UAu2Si2 has no band gap: it is a metal.

With a band gap of 0.26 eV, TmNiSb is a narrow-gap material.